Mo₃P is a metal (Eg = 0 eV). Ge0.969Ga0.026Mo0.005O2 has a band gap of about 4.6 eV. Ti0.625Mo0.375 is metallic, so its band gap is 0 eV. Mo₆Se₈ is metallic, so its band gap is 0 eV. For Mo0.5Tc0.5, the band gap is zero. MoGe₂ has no band gap: it is a metal.